Bandgap
- Nb4AlC3: 0 eV
- LiNb0.55Ta0.45O3: 3.97 eV
- niobium tetratelluride (NbTe4): 0 eV
- Tl3NbS4: 2.58 eV
- ytterbium orthoniobate: 4.9 eV
- niobium pentabromide: 2.0 eV